Cs₂CdGe₃S₈
Bandgap: 3.38 eV

caesium cadmium chloride (CsCdCl₃)
Bandgap: 4.75 eV

CdEr₂S₄
Bandgap: 1.8 eV

AgCd₂GaSe₄
Bandgap: 1.7 eV

Na₆CdS₄
Bandgap: 2.92 eV

cadmium tin phosphide (CdSnP₂)
Bandgap: 1.17 eV